Some typical values of the band gap are 2.6 eV for YbV2BiO8, 1.6 eV for VMoO5, 3.5 eV for Na2Ti6O13, 4.85 eV for NaBrO3, 3.1 eV for Ti0.95Sb0.05O2, 1.82 eV for Bi4O7, 2.71 eV for BiYWO6, 3.8 eV for Tb2O3, 3.95 eV for La3Ga5.5Nb0.5O14 and 4.02 eV for KIO3.